Sr₃MgSi₂O₈ is an insulator with an energy gap of 5.96 eV. Li₂SrSiS₄ is a wide-gap material. Its energy gap is 3.94 eV. SrIr₄In₂Ge₄ is characterized by an energy gap of 0.25 eV. The energy gap in SrZnSiSe₄ amounts to 1.93 eV. Sr(ZnGe)₂ has an energy gap of 0 eV. It is a metal. Consider Sr3.00N0.97O0.050Bi1.060, which has an energy gap of approximately 0.89 eV.